Laboratory data

[measured] C9H20 (P-1, 193.15 K): highest zone-centre phonon = 2960 cm⁻¹
[measured] Cs2PtC2 (P-3m1, powder): highest zone-centre phonon = 1840 cm⁻¹
[measured] Li2MnO3 (C2/m, powder, monoclinic layered, 300 K): highest zone-centre phonon = 603 cm⁻¹
[measured] KN3 (I4/mcm, powder): highest zone-centre phonon = 2030 cm⁻¹
[measured] Cs2MnP2Se6 (P21/c, powder): highest zone-centre phonon = 481 cm⁻¹
[measured] P (Cmce, few layer, black phosphorus (orthorhombic)): highest zone-centre phonon = 466 cm⁻¹
[measured] CaC6 (R-3m): highest zone-centre phonon = 1500 cm⁻¹
[measured] C5H6N4O (P21, powder): highest zone-centre phonon = 3440 cm⁻¹
[measured] YMnO3 (Pnma, powder): highest zone-centre phonon = 617 cm⁻¹
[measured] Co3O4 (Fd-3m, powder, spinel): highest zone-centre phonon = 694 cm⁻¹
[measured] Ag3SbS3 (R3c, powder, 77 K): highest zone-centre phonon = 322 cm⁻¹
[measured] C (Fd-3m, diamond): highest zone-centre phonon = 1330 cm⁻¹
[measured] Ge0.94Sn0.06 (Fd-3m, diamond cubic alloy, 300 K): highest zone-centre phonon = 297 cm⁻¹
[measured] EuVO4 (I41/amd, at 77 K, by Raman scattering, on a single crystal): highest zone-centre phonon = 878 cm⁻¹
[measured] Ti3AlC2 (P63/mmc, by Raman scattering): highest zone-centre phonon = 663 cm⁻¹
[measured] VCrO4 (Cmcm, powder): highest zone-centre phonon = 930 cm⁻¹